For CeORuP, the gap is zero.

The gap is 2.2 eV in Cu₆PS₅Br, against 1.88 eV in Tl₃Bi₃(PS₄)₄.

The gap of EuMn₂P₂ (0.68 eV) is narrower than that of LiCoPO₄ (4.6 eV).

GeP is known to have a gap of approximately 0.9 eV.